| Crystal | Band-gap energy (eV) |
|---|---|
| strontium yttrium tantalate (Sr2YTaO6) | 4.7 |
| Sr2SnS5 | 2.38 |